Some typical values of the gap are 3.65 eV for Cs2NaYI6 and 0 eV for Y3Os4Ge13.